Another example is CaV2O4, with a gap of 0.07 eV.

What is the gap of rubidium calcium trifluoride? It is 10.9 eV.

CaMg1.42Zn0.58N2 is known to have a gap of about 2.8 eV.

Take the gap of CaMg2AlN3 to be 3.54 eV.

The gap of CaBi2 is 0 eV, as it is metallic.

Ca2InSbO6 is known to have a gap of 4.5 eV.